Experimental results

composition & method & unit cell \\
\hline
C6H5O (P21/c, 270 K) & experiment & 9.59 Å³ per atom \\
YbAs4Rh6 (P-6m2) & experiment & a = 7.206 Å, c = 3.754 Å, 15.35 Å³ per atom \\
H24PtC6I4N4O2 (Cmcm, 293 K) & experiment & a = 10.741 Å, b = 20.532 Å, c = 8.776 Å, 11.80 Å³ per atom \\
KIO2F2 (Pca21) & experiment & a = 8.38 Å, b = 5.97 Å, c = 8.41 Å, 17.53 Å³ per atom \\
HoNi2P2 (I4/mmm) & experiment & a = 3.848 Å, c = 9.338 Å, 13.83 Å³ per atom \\
Ba3NaN (P63/mmc) & experiment & a = 8.441 Å \\
HfAl (Cmcm) & experiment & a = 3.253 Å, b = 10.831 Å, c = 4.282 Å \\
Ti2.604Al1.38Si0.016 (P63/mmc) & experiment & a = 5.769 Å, c = 4.63 Å \\
NaMnFeF6 (P321, powder, 2 K) & experiment & a = 9.021 Å, c = 4.962 Å \\
CoH18CN6ClO3 (P213) & experiment & a = 10.005 Å, 8.35 Å³ per atom \\
BaZr0.9Co0.1O3 (Pm-3m, nanostructure) & experiment & a = 4.179 Å \\
C4H5O8N3 (P21/c, 100 K) & experiment & 10.77 Å³ per atom \\
Cu2H3ClO3 (Pnma) & experiment & a = 6.028 Å, b = 6.864 Å, c = 9.116 Å, 10.48 Å³ per atom \\
Ca2Nb2O7 (Pna21) & experiment & a = 26.457 Å, b = 7.692 Å, c = 5.501 Å, 12.72 Å³ per atom \\
TiMnSn4 (P6222) & experiment & a = 5.554 Å, c = 14.033 Å \\
VOCl (P2/c, powder, monoclinic low-temperature phase, P112/n, monoclinic setting, 2 K) & experiment & a = 3.768 Å, b = 3.29 Å \\
TiFe (Pm-3m) & experiment & a = 2.976 Å, 13.18 Å³ per atom \\
KPrTe4 (P4/nbm) & experiment & a = 6.919 Å, c = 8.746 Å, 34.89 Å³ per atom \\
PbI2 (R-3m) & experiment & a = 4.557 Å, c = 41.874 Å, 41.84 Å³ per atom \\
AsSI2F6 (C2/c) & experiment & 21.17 Å³ per atom \\
Co2.7Fe0.3Sn2S2 (R-3m) & experiment & a = 5.366 Å, c = 13.195 Å \\
C20H17NO8S2 (P1, 294 K) & experiment & 11.26 Å³ per atom \\
H2C2N (Pna21, 245 K) & experiment & a = 11.667 Å, b = 9.491 Å, c = 3.787 Å, 10.48 Å³ per atom \\
LaMg2 (Fd-3m) & experiment & a = 8.774 Å, 28.14 Å³ per atom \\
LiBiF4 (I41/a) & experiment & a = 5.301 Å, c = 11.319 Å, 13.25 Å³ per atom \\
SrHF (Pnma, powder, PbCl2-type (cotunnite), partial H/F order, Pnma setting, 300 K) & experiment & a = 6.365 Å, b = 3.839 Å, c = 7.381 Å \\
KTlO (C2/m) & experiment & a = 12.87 Å, b = 3.621 Å, c = 6.286 Å \\
C12H16I3KMnO15 (P1, 296 K) & experiment & 12.11 Å³ per atom \\
BiH14C5N2Cl5 (P212121, 293 K) & experiment & a = 7.719 Å, b = 10.9 Å, c = 16.302 Å, 12.70 Å³ per atom \\
CaWO4 (I41/a, 298 K) & experiment & a = 5.243 Å, c = 11.372 Å, 13.02 Å³ per atom \\
Al9.6Co20.4Cu9.6Fe20.4Ni40 (Fm-3m, fcc solid solution) & experiment & a = 3.583 Å \\
ZrFe0.2Co1.8 (Fd-3m) & experiment & a = 6.971 Å \\